Table 5. Band gap of some solids
Material	Eg (eV)
BaBiTe₃	0.26
barium titanate (BaTiO₃)	3.22
Ba₂InSbSe₅	1.92
BZO (BaZrO₃)	5.3